| Material | Bandgap (eV) |
|---|---|
| CsBe₂BO₃F₂ | 8.23 |
| Sr2F2Bi0.667S2 | 1.85 |
| SmSF | 2.53 |
| LaFS0.25Se0.75 | 2.28 |
| manganese difluoride | 9.0 |
| silver fluoride | 2.8 |